formula & method & unit cell \\
\hline
CeRu2Si2 (I4/mmm) & experiment & a = 4.19 Å, c = 9.78 Å \\